The band gap in BaLa2ZnO5 amounts to 4.7 eV. What is the band gap of Eu2CuO4? It is about 1.7 eV. Si2Al4O4N4 (E_g = 5.0 eV) is a wide-gap material. Niobium dioxide (NbO2) (E_g = 0.88 eV) is a semiconductor. The valence and conduction bands of K0.3MoO3 are separated by 0.15 eV. Y4S3(Si2O7) is a wide-gap material with a band gap of around 3.6 eV. Dimagnesium silicate is an insulator whose band gap is around 8.7 eV. For Sr2Ni0.6Zn0.4TeO6, E_g = 3.8 eV. Holmium orthovanadate possesses a band gap of around 3.79 eV. Yttrium vanadate (YVO4) is a wide-gap material. Its band gap is approximately 3.7 eV.